Some typical values of the gap are 3.0 eV for BaZr0.84Fe0.16O3 and 0 eV for BaAlGe.